Take the forbidden gap of Li2ZnSiS4 to be 3.9 eV.

Li2O2 is a semiconductor. Its forbidden gap is around 3.0 eV.

How wide is the forbidden gap in LiIn2CuSe4? It's 1.5 eV.

LiInSe2 has a 2.86 eV forbidden gap.